When H6C4SN2O4 (P212121, 103 K) is measured, the unit cell is a = 5.174 Å, b = 9.37 Å, c = 13.919 Å, 9.92 Å³ per atom.
When ZrSiO4 (I41/a) is measured, the unit cell is a = 4.734 Å, c = 10.51 Å, 9.81 Å³ per atom.
When La0.5Y0.5Ni5 (P6/mmm) is measured, the unit cell is a = 4.932 Å.
When Cu12As4S13 (I-43m) is measured, the unit cell is a = 10.168 Å.